| Compound | Band gap (eV) |
|---|---|
| Sr2CdGe2OS6 | 3.13 |
| Y3Sc2Al3O12 | 6.0 |
| Pr3IrO7 | 0.5 |
| AgGaO2 (β) | 2.18 |
| Bi2Zr2O7 | 2.27 |
| BeO | 10.6 |
| Ba2CdTeO6 | 3.3 |
| Ca3Al2Ge3O12 | 6.0 |
| YbFeO3 | 2.1 |
| La2Co2Se2O3 | 1.4 |